The conduction band of La5Cu6.33O4S7 lies about 2.0 eV above its valence band.

Consider LaMnPO, which has a gap of approximately 1.0 eV.

LaNi2AsN has no gap: it is a metal.

LaBe13 is a metallic conductor, and has no gap.

La3Pd4Si4 has no gap: it is a metal.

Lanthanum monogermanide is a metal (E_g = 0 eV).